Consider AgAlSe2, which has a band gap of approximately 2.55 eV.

AgAlGeSe4 (E_g = 2.02 eV) is a semiconductor.

For Ag2F, the band gap is zero.

How wide is the band gap in AgSbO3 (ilmenite)? It's approximately 2.4 eV.

The band gap of Ag0.5In0.5ZnS2 is approximately 1.95 eV.

How wide is the band gap in Ag1.5Cu1.5PS4? It's 2.37 eV.

The band gap of AgMg is 0 eV, as it is metallic.

Ag2SnTe3 exhibits a band gap of 0.08 eV.

AgAl0.2Ga0.8O2's band gap is 2.31 eV.

For MgAgSb, the band gap is approximately 0.16 eV.